Band-gap energy
- Cd2GaAgS4: 2.28 eV
- Ga0.4In1.6Se3: 2.04 eV